| Crystal | Band gap (eV) |
|---|---|
| La0.92Bi1.08S3 | 0.98 |
| La3AsS5Br2 | 2.83 |
| LaFS0.81Se0.19 | 2.53 |
| La2CrO6 | 2.39 |